| Crystal | Eg (eV) |
|---|---|
| BaZr0.9999Bi0.0001O3 | 4.9 |
| zirconium diiodide (ZrI2) | 0.1 |